Band gap
- Bi(BO2)3: 4.55 eV
- KZn2BO3Cl2: 6.39 eV
- Fe2B2O5: 3.6 eV
- B12As2: 3.47 eV